Band gap
- AgAlSe2: 2.55 eV
- AlRu: 0 eV